Reported measurements

| formula | unit cell, experimental |
|---|---|
| Y2Fe17 (R-3m, powder, 10 K) | a = 8.5 Å, c = 12.429 Å |
| Mo0.2Ta0.8Se2 (R3m, 3-layer polytype) | a = 3.418 Å, c = 19.16 Å |
| MnSnNi2 (Fm-3m) | a = 6.052 Å |
| Li2CoS2O8 (Pbca, 298 K) | a = 9.102 Å, b = 13.712 Å, c = 9.207 Å, 11.05 Å³ per atom |
| V3S (I-42m) | a = 9.47 Å, c = 4.589 Å, 12.86 Å³ per atom |
| CuInSe2 (I-42d) | a = 5.781 Å, c = 11.642 Å |
| CsDyS2 (P63/mmc) | a = 4.059 Å |
| SrAl2(SiO4)2 (C2/c, 293 K) | b = 12.963 Å |
| Cu1.3Zn1.7InS4 (F-43m, sphalerite, cation-disordered, 300 K) | a = 5.491 Å |
| Te2Ir (C2, 100 K) | 23.77 Å³ per atom |
| C13H9N5O2Zn (Pc, 298 K) | 11.07 Å³ per atom |
| SrSiN2 (P21/c, 150 K) | a = 5.975 Å, b = 7.283 Å, c = 5.497 Å |